{"formula": "Ti (P63/mmc, 973 K): Approximate solid solubility limit of Sc in hcp (alpha) Ti at 700 °C, in weight percent Sc", "source": "lab-measured", "value [wt% Sc]": 2}
{"formula": "Ti (P63/mmc): Approximate equilibrium solubility limit of Sc in hcp (alpha) Ti at 700 °C, in weight percent Sc (2 wt% is about 2.1 at%)", "source": "lab-measured", "value [wt% Sc]": 2}